Reported measurements

In the laboratory, Ti2CuNi (Pm-3m) shows a unit cell of a = 3.047 Å.
In the laboratory, Sr2CrO4 (I4/mmm, powder) shows a unit cell of a = 3.819 Å, c = 12.505 Å.
In the laboratory, ErBO3 (C2/c, 293 K) shows a unit cell of 10.79 Å³ per atom.
According to lab measurements, SiO2 (P41212) has a unit cell of a = 4.978 Å, c = 6.948 Å, 14.35 Å³ per atom.
In the laboratory, Tb2Au5F21 (P-1) shows a unit cell of 15.35 Å³ per atom.
According to lab measurements, RbIO4 (I41/a, 297 K) has a unit cell of c = 13.021 Å.
In the laboratory, Ca5Ge3O11 (P-1) shows a unit cell of c = 10.998 Å.
In the laboratory, C16H16N2O4 (P-1, 173 K) shows a unit cell of a = 6.719 Å, b = 7.694 Å, c = 8.246 Å.
In the laboratory, MgFe4NiO8 (Fd-3m, 300 K) shows a unit cell of a = 8.335 Å.
According to lab measurements, BiSCl0.798I0.202 (Pnma) has a unit cell of a = 8.062 Å, b = 4.035 Å, c = 9.898 Å.
In the laboratory, LuVO4 (I41/amd, 298 K) shows a unit cell of a = 7.023 Å, c = 6.231 Å, 12.80 Å³ per atom.
According to lab measurements, C7H5Br2O (P21/c, 293 K) has a unit cell of 12.07 Å³ per atom.
In the laboratory, Ba7Fe6CuF34 (C2/m) shows a unit cell of 14.93 Å³ per atom.
According to lab measurements, Y3Co (Pnma, powder, cementite Fe3C-type orthorhombic, Pnma setting) has a unit cell of a = 7.035 Å, b = 9.426 Å, c = 6.336 Å.
According to lab measurements, W2CoB2 (Immm) has a unit cell of b = 4.564 Å.
According to lab measurements, C4H2O2NSI (P21/c, 110 K) has a unit cell of 15.06 Å³ per atom.
According to lab measurements, BaSn0.96Sb0.04O3 (Pm-3m) has a unit cell of a = 4.129 Å.
In the laboratory, Y2BeO4 (Pnma) shows a unit cell of a = 10.4 Å, b = 3.531 Å, c = 9.899 Å, 12.98 Å³ per atom.
According to lab measurements, SrZn2Sb2 (P-3m1, polycrystal) has a unit cell of a = 4.503 Å, c = 7.721 Å.
In the laboratory, C3H7O2N (P212121, 295 K) shows a unit cell of a = 5.788 Å, b = 6.036 Å, c = 12.342 Å, 8.29 Å³ per atom.
According to lab measurements, Ba3PbO (Pm-3m) has a unit cell of a = 5.459 Å, 32.54 Å³ per atom.
In the laboratory, Tb3Ni2In4 (P-6, powder) shows a unit cell of a = 7.704 Å, c = 3.772 Å.
According to lab measurements, C9H8ClN2OS (P-1, 300 K) has a unit cell of 11.07 Å³ per atom.
In the laboratory, C3H7O7N (P21/c, 100 K) shows a unit cell of 8.77 Å³ per atom.